Band gap
- RbTaGeS5: 1.92 eV
- Ge(SeO3)2: 5.27 eV